It takes about 3.3 eV to lift an electron across the band gap of Zn₃(PS₄)₂. The band gap of iron silicon sulfide is 1.54 eV. The accepted value for the band gap of Li₄CdGe₂S₇ is 3.6 eV. For LiBa₂InS₄, the band gap is 3.05 eV.